For Zn0.33Cd0.67Se, the gap is 1.99 eV. Zn2PN3 is a wide-gap material whose gap is 3.7 eV. What is the gap of LaMgZn2? It has none, as it is a metal. The conduction band of CsZnDyTe3 lies around 2.12 eV above its valence band. Zinc tantalate ($E_g$ = 4.36 eV) is a wide-gap material. For ZnBi12O20, the gap is around 2.69 eV.